Band gap
- LaZn3P3: 0.4 eV
- BaGe7P12: 1.6 eV
- thorium monophosphide (ThP): 0 eV
- ScV0.6P0.4O4: 3.2 eV